Reported measurements

compound	value (measured) [muB per Fe atom]
InAs (F-43m, film, 20 K): Average orbital magnetic moment per Fe atom (positive is parallel to the spin moment) at 20 K in a 5 T field, with 10% of In replaced by Fe	0.21
InAs (F-43m, film, 20 K): Average spin magnetic moment per Fe atom at 20 K in a 5 T field (not fully saturated), with 5% of In replaced by Fe	2.49